Eg(NaAl(MoO4)2) = 4.5 eV. AlMo3 is a metal (Eg = 0 eV).